formula	bulk modulus (experimental) [GPa]
K (Im-3m)	3.4
Re3N (P-6m2, powder, hexagonal)	395
Nb (Im-3m, 298 K)	170.7
CaMnO3 (Pnma, powder, orthorhombic perovskite)	173.4
InSb (F-43m, 300 K)	46.6
Fe3P (I-4, powder, tetragonal schreibersite, 300 K)	159
TbVO4 (I41/amd, powder, zircon, 300 K)	122
ZrTiO4 (Pbcn, ceramic, columbite-type (alpha-PbO2), disordered cations, 300 K)	144